Values from experiment

Experiment gives U2NiAs2H24O24 (P-1) a unit cell of 10.63 Å³ per atom.

Experiments find that C18H8B2N4S4 (P-1, 173 K) has a unit cell of a = 6.861 Å, b = 7.172 Å, c = 10.862 Å.

Experiment gives DyFeGe2O7 (P21/m) a unit cell of 12.25 Å³ per atom.

Experiment gives LaBMoO6 (P21, 293 K) a unit cell of 12.79 Å³ per atom.